Measured properties

CaF2 (Fm-3m, 295 K) | measured | thermal conductivity 10 W/(m K)
YbMg2Bi2 (P-3m1, polycrystal, subtracted, 299 K) | measured | thermal conductivity 2.6 W/(m K)
AgI (P63mc, polycrystal, 295 K) | measured | thermal conductivity 0.3 W/(m K)
Cu0.75Ag0.2InTe2 (I-42d, 295 K) | measured | thermal conductivity 1.8 W/(m K)
As2Te3 (R-3m, polycrystal, subtracted, 300 K) | measured | thermal conductivity 0.8 W/(m K)
Se (P3121, along c, 300 K) | measured | thermal conductivity 4.5 W/(m K)
FeS2 (Pa-3, 300 K) | measured | thermal conductivity 48 W/(m K)
CuBiSeO (P4/nmm, polycrystal, 90% dense, 300 K) | measured | thermal conductivity 0.89 W/(m K)
InTe (I4/mcm, along c, subtracted, 300 K) | measured | thermal conductivity 1.2 W/(m K)
FeNiSb6 (Im-3, subtracted, 295 K) | measured | thermal conductivity 2.9 W/(m K)
Y2O3 (Ia-3, polycrystal, 99.99% dense, 295 K) | measured | thermal conductivity 15 W/(m K)
Sr3Ir2O7 (I4/mmm, polycrystal, 295 K) | measured | thermal conductivity 3 W/(m K)
ZnSnP1.5As0.5 (I-42d, 300 K) | measured | thermal conductivity 2.2 W/(m K)
MoSe2 (P63/mmc, in the basal plane, 295 K) | measured | thermal conductivity 30 W/(m K)
PbS0.6Se0.4 (Fm-3m, subtracted, 300 K) | measured | thermal conductivity 1.1 W/(m K)
PbS (Fm-3m, polycrystal, subtracted, 300 K) | measured | thermal conductivity 2.1 W/(m K)
CuInTe2 (I-42d, polycrystal, 295 K) | measured | thermal conductivity 6.1 W/(m K)
Pb0.7Sn0.3Te0.6Se0.4 (Fm-3m, subtracted, 295 K) | measured | thermal conductivity 0.51 W/(m K)
YNiSb (F-43m, 300 K) | measured | thermal conductivity 2.3 W/(m K)
YbMg2Bi2 (P-3m1, polycrystal, 95% dense, subtracted, 295 K) | measured | thermal conductivity 2.8 W/(m K)
YbZn2Sb2 (P-3m1, subtracted, 295 K) | measured | thermal conductivity 2.1 W/(m K)
Cu0.88Ag0.1InTe2 (I-42d, 295 K) | measured | thermal conductivity 2.9 W/(m K)
PbSe (Fm-3m, 300 K) | measured | thermal conductivity 1.6 W/(m K)
Cd3As2 (I41/acd, subtracted, 300 K) | measured | thermal conductivity 0.3 W/(m K)
NbFeSb (F-43m, polycrystal, 295 K) | measured | thermal conductivity 14 W/(m K)
CaMnO3 (Pnma, polycrystal, 295 K) | measured | thermal conductivity 3.5 W/(m K)
HoTaO4 (C2/c, corrected for a porosity of 5.5%, at 25 °C, by laser flash, on a polycrystal) | measured | thermal conductivity 3.7 W/(m K)
C (P63/mmc, polycrystal, in the basal plane, 295 K) | measured | thermal conductivity 1900 W/(m K)
Al2Ru (Fddd, polycrystal, 89% dense, 295 K) | measured | thermal conductivity 13 W/(m K)
Ce0.91Fe4Sb11.97 (Im-3, 97% dense, subtracted, 300 K) | measured | thermal conductivity 1.3 W/(m K)
Cu2CoSnSe4 (I-42m, polycrystal, 97% dense, 298 K) | measured | thermal conductivity 1.6 W/(m K)
Al0.7Ga0.3N (P63mc, 6-layer polytype, 1000 nm, 295 K) | measured | thermal conductivity 9.7 W/(m K)